| Material | Forbidden gap (eV) |
|---|---|
| SrPbO3 | 1.76 |
| CuYO2 | 3.5 |
| NaBiMoWO8 | 3.24 |
| Li2HfTeO6 | 3.98 |
| HgSO4 | 4.13 |
| VOCl | 2.0 |